Pr2Rh3Ge5 is a metal (Eg = 0 eV).

Ta2Re3 is a metal, with no band gap.

ReSi1.75 possesses a band gap of 0.15 eV.

What is the band gap of Re2Sc? It has none, as it is a metal.

Mo3Re is a metal, with no band gap.

W3Re is a metal, with no band gap.

Rhenium monosilicide has no band gap: it is a metal.

Zr5Re24 has no band gap: it is a metal.

Re6Se8Cl2 has a band gap of 1.58 eV.

Re3B has a band gap of 0 eV. It is a metal.